The band-gap energy is 0 eV for CFe2Si2Y2, 5.0 eV for naphthalene (C10H8), 0 eV for Cr23C6, 0 eV for Mo2Ti2AlC3, 4.2 eV for MnC2(SN)2 and 3.71 eV for H4Pb3C4Br4O4.